{"formula": "Gd2CrSbO7 (Fd-3m, 295 K)", "source": "measured", "unit cell": "a = 10.262 Å"}
{"formula": "BaMg4Si3 (P4/mmm, 293 K)", "source": "measured", "unit cell": "a = 4.612 Å, c = 8.615 Å, 22.90 Å³ per atom"}
{"formula": "K12Sn4Au21 (Pmmn, 293 K)", "source": "measured", "unit cell": "a = 12.162 Å, b = 18.058 Å, c = 8.657 Å, 25.69 Å³ per atom"}
{"formula": "H3C3S2N2 (C2/c, 293 K)", "source": "measured", "unit cell": "13.40 Å³ per atom"}
{"formula": "Cu (Fm-3m, powder)", "source": "measured", "unit cell": "a = 3.613 Å"}
{"formula": "Nb0.4Ta0.6Se2 (P63/mmc)", "source": "measured", "unit cell": "a = 3.436 Å, c = 12.67 Å"}
{"formula": "C9H11NOS (P-1, 223 K)", "source": "measured", "unit cell": "10.03 Å³ per atom"}
{"formula": "CeWBrO4 (Pc, 296 K)", "source": "measured", "unit cell": "16.59 Å³ per atom"}
{"formula": "Bi0.88Sm0.12Fe0.9Mn0.1O3 (Pnma, Pnam setting, 300 K)", "source": "measured", "unit cell": "a = 5.588 Å, b = 11.214 Å, c = 15.615 Å"}
{"formula": "Zn4B6SeO12 (I-43m, 160 K)", "source": "measured", "unit cell": "a = 7.681 Å, 9.85 Å³ per atom"}
{"formula": "TiO (C2/m)", "source": "measured", "unit cell": "10.80 Å³ per atom"}
{"formula": "TmNiSn (Pnma, powder)", "source": "measured", "unit cell": "a = 7 Å, b = 4.414 Å, c = 7.621 Å"}